CsLaGeS₄ ($E_g$ = 3.6 eV) is a wide-gap material.

It takes 3.33 eV to lift an electron across the band gap of BaLa₂Ti₃O₁₀.

Consider LaH₃, which has a band gap of 1.87 eV.

The band gap of AlLa₃ is 0 eV, as it is metallic.

LaI₃ has a wider band gap (3.3 eV) than LaFS0.25Se0.75 (2.28 eV).